Forbidden gap
- PbTe0.55Se0.35S0.1: 0.32 eV
- Cu2CdGeS1.6Se2.4: 1.61 eV